The energy gap is 1.9 eV for CaZn2N2 and 0 eV for CaGe3.